For thallium bismuth disulfide (TlBiS₂), E_g = 0.4 eV.

BiRhO₃ possesses a forbidden gap of approximately 1.3 eV.

CoBi has no forbidden gap: it is a metal.

It takes around 2.27 eV to lift an electron across the forbidden gap of bismuth zirconate (Bi₂Zr₂O₇).

Cesium bismuth bromide (Cs₃Bi₂Br₉) is known to have a forbidden gap of 2.54 eV.

For CuBi(WO₄)₂, the forbidden gap is 1.8 eV.

The conduction band of GeSbBiTe₄ lies about 0.2 eV above its valence band.

CuBiSCl₂ exhibits a forbidden gap of 1.44 eV.

For BiSbYO₄Cl, E_g = 2.35 eV.

How wide is the forbidden gap in bismuth iron chromium oxide (Bi₂FeCrO₆)? It's about 1.5 eV.